Measured properties

compound	value (experimental) [1/GPa]
Zr (P63/mmc, polycrystal): Initial slope d(c/c0)/dP of the relative c lattice constant of hcp Zr with hydrostatic pressure, the linear term of a quadratic fit (negative = c shrinks)	-0.00333
AgGaSe2 (I-42d, along a): Linear compressibility of the a axis of AgGaSe2 for hydrostatic pressure (not biaxial strain), -(1/a) da/dP at zero pressure, derived from inelastic neutron scattering data; positive means a shrinks as pressure rises	0.0047
Al2SiO5 (Pnma): Linear compressibility of sillimanite's 7.67 Å axis (b in Pbnm, a in Pnma) under hydrostatic pressure, 0 to 5.29 GPa; positive means the axis shortens	0.0025
Cu (Fm-3m, powder): Linear compressibility of fcc copper under hydrostatic pressure, -(da/a0)/dp, from a linear fit of the lattice constant between 5 and 33 MPa (positive means the lattice shrinks as pressure rises; uncertainty 0.0002 per GPa; zero-pressure intercept a0 = 3.613375 A)	0.0024